SbSeI (Pnma, nanostructure): Slope of the indirect band gap of SbS(1-x)Se(x)I with Se fraction x, from a linear fit over x = 0 to 1 (Eg = 1.852 eV at x = 0). Negative means the gap narrows with Se, so replacing Se in SbSeI with S widens it by 0.210 eV for full replacement by measurement -> value -0.21 eV per unit Se fraction x